| Compound | $E_g$ (eV) |
|---|---|
| Li2CdGeSe4 | 2.5 |
| RbTaGeS5 | 1.92 |
| Cu6GeWSe8 | 1.59 |
| Pb0.91Ge0.09Se | 0.28 |
| Ge5Ir3Y2 | 0 |
| LaAl2Ge2 | 0 |